Table 7. Energy gap of some solids
Material	E_g (eV)
cadmium thiogallate (CdGa2S4)	3.44
K2Cd3Te4	2.26
Ba2Cd(BO2)6	4.59
Cu3Cd2In3S8	1.43
caesium cadmium chloride	4.75
Al2CdSe4	2.95